ZnS2 exhibits a bandgap of 2.7 eV.

CsBiGeS4 has a bandgap of 2.28 eV.

What is the bandgap of In2S3? It is around 2.0 eV.

For Na2Ga2SnS6, the bandgap is about 2.29 eV.

EuErCuS3 possesses a bandgap of about 1.93 eV.

CsDyZnS3 is known to have a bandgap of 3.84 eV.

It takes about 3.6 eV to lift an electron across the bandgap of Na2Zn2S3.

Cu2S (chalcocite) possesses a bandgap of 1.2 eV.

Ga2S3 is a semiconductor. Its bandgap is 2.84 eV.

AgLa3GeS7 possesses a bandgap of 2.5 eV.